Measurements on BaCrO3 (P63/mmc, 4-layer polytype, powder, 295 K) yield a unit cell of a = 5.67 Å, c = 9.41 Å.
Measurements on AgH4C6NO2 (P21/c, 110 K) yield a unit cell of 10.2 Å³ per atom.